AgTe possesses a band gap of around 0.73 eV.

What is the band gap of KAgCdS₂? It is around 1.92 eV.

AgAlP₂Se₆ has a band gap of 2.42 eV.

AgSbS₂ exhibits a band gap of approximately 1.72 eV.

Ag₂MnSnS₄ and AgLaSiS₄ (P21/c) have band gaps of 2.0 and 3.33 eV, respectively.